sodium antimonide (Na3Sb)
Band gap: 1.1 eV

Cu3SbSe3
Band gap: 0.95 eV

KSb
Band gap: 0.9 eV

LaOs4Sb12
Band gap: 0 eV